Ce2TeO2 (I4/mmm) was studied experimentally, and its unit cell equals a = 4.082 Å, c = 12.947 Å, 21.57 Å³ per atom. As measured, C18H12F4 (P-1, 183 K) is found to have a unit cell of a = 6.752 Å, b = 7.414 Å, c = 7.515 Å. NiFe2O4 (Fd-3m) was studied experimentally, and its unit cell equals a = 8.36 Å. LuH18C3S3O18F9 (P63/m) was studied experimentally, and its unit cell equals a = 13.259 Å, c = 7.751 Å, 11.35 Å³ per atom.